Sr18Ge9O5S31 has a 3.61 eV band gap. The valence and conduction bands of Nd2S3 are separated by 2.65 eV.